Laboratory data

| formula | unit cell, experimental |
|---|---|
| MnB8H13C3O3 (Pnma) | a = 19.26 Å, b = 11.549 Å, c = 5.506 Å, 10.94 Å³ per atom |
| MnF2 (P42/mnm) | a = 4.873 Å, c = 3.31 Å, 13.10 Å³ per atom |
| DyCuMg2 (Pmma, polycrystal) | a = 13.53 Å, b = 3.755 Å, c = 13.793 Å |
| LaNi3 (R-3m) | a = 5.086 Å, c = 25.01 Å, 15.56 Å³ per atom |
| V2O3 (R-3c) | a = 4.942 Å, c = 14.016 Å, 9.88 Å³ per atom |
| Cd0.9Mn0.1Se (P63mc, 295 K) | a = 4.28 Å, c = 6.98 Å |
| Na2MgAlF7 (Imma) | a = 7.06 Å, b = 10 Å, c = 7.303 Å, 11.72 Å³ per atom |
| YbCuMo2O8 (Pbca) | a = 9.629 Å, b = 14.467 Å, c = 10.094 Å, 14.65 Å³ per atom |
| CuB2S4O16 (C2/c) | 12.19 Å³ per atom |
| In2Ge2O7 (C2/m, 300 K) | 12.73 Å³ per atom |
| YCrO4 (I41/amd, powder, zircon, 300 K) | a = 7.089 Å, c = 6.281 Å |
| FeIr4 (Fm-3m) | a = 3.807 Å |